Pr2TeO2 is characterized by a band gap of 2.6 eV. It takes 1.32 eV to lift an electron across the band gap of Ba3In2Cu2Se2O5. Consider lithium cobalt(II) phosphate, which has a band gap of around 4.6 eV. Eg(ZnCd3O4) = 2.8 eV. How wide is the band gap in SbNbO4? It's around 3.1 eV. What is the band gap of Bi2O2(BO2(OH))? It is 2.85 eV.